Bandgap
- Ga1.2In0.8O3: 3.82 eV
- HgGa2S4: 2.84 eV